Measured properties

NaCu3Ru4O12 (Im-3, polycrystal, calorimetric) by measurement -> Debye temperature 529 K
CdTe (F-43m, elastic) by measurement -> Debye temperature 158 K
CuCl (F-43m) by measurement -> Debye temperature 179 K
Rb (Im-3m) by measurement -> Debye temperature 56 K
SrCo2As2 (I4/mmm, ThCr2Si2-type tetragonal, calorimetric) by measurement -> Debye temperature 251 K
MoAlB (Cmcm, ceramic, layered orthorhombic MoAlB, calorimetric) by measurement -> Debye temperature 675.7 K
Fe0.31Ni0.69 (Fm-3m, elastic) by measurement -> Debye temperature 465 K
TiC0.91 (Fm-3m, elastic) by measurement -> Debye temperature 946.3 K
ZnAg (Pm-3m, from the low-temperature heat capacity, on a polycrystal) by measurement -> Debye temperature 217 K
Y3Al5O12 (Ia-3d, polycrystal, elastic) by measurement -> Debye temperature 710 K
Nb0.6Mo0.4 (Im-3m, calorimetric) by measurement -> Debye temperature 340 K
Mo (Im-3m, from the elastic constants, on a single crystal) by measurement -> Debye temperature 474 K
Ag8SiS6 (Pna21, polycrystal, elastic, 300 K) by measurement -> Debye temperature 163.8 K
IrSn4 (P3121, calorimetric) by measurement -> Debye temperature 255 K
Pd (Fm-3m) by measurement -> Debye temperature 274 K
Mg2SiO4 (Pnma, elastic) by measurement -> Debye temperature 758 K
Re7Ti3 (I-43m, cubic alpha-Mn structure, calorimetric) by measurement -> Debye temperature 292 K
LuAgGe (P-62m, hexagonal AlNiZr-type (ordered Fe2P), calorimetric) by measurement -> Debye temperature 300 K
NiCoCr1.2 (Fm-3m, calorimetric) by measurement -> Debye temperature 466 K
YNi2B2C (I4/mmm, body-centred tetragonal borocarbide, elastic) by measurement -> Debye temperature 525 K
Mg3Sb1.4925Bi0.4975Te0.01 (P-3m1, elastic) by measurement -> Debye temperature 218 K
MgPd2Sb (Fm-3m, ceramic, full Heusler (MnCu2Al type), calorimetric) by measurement -> Debye temperature 201 K
Rh15Ir2S15 (Pm-3m, cubic miassite type, calorimetric) by measurement -> Debye temperature 327 K
CuZn2InS4 (F-43m, ceramic, sphalerite, cation-disordered, calorimetric) by measurement -> Debye temperature 296 K